The energy gap is 0.55 eV for Cd3P2, 1.0 eV for YP, 2.3 eV for SnP2S6 and 2.2 eV for Tl3PS4.